For CuCr2Se4, the forbidden gap is zero. The conduction band of K2Zn3Se4 lies 3.0 eV above its valence band. What is the forbidden gap of GaSe0.7Te0.3? It is 1.79 eV. LiInSe2 is a semiconductor. Its forbidden gap is 2.86 eV. Nd2Se3 is a semiconductor whose forbidden gap is 1.6 eV. For Li2BaSiSe4, the forbidden gap is around 2.47 eV.